The band gap in CaB6 amounts to approximately 1.0 eV. E_g(Ca2CdP2) = 1.98 eV.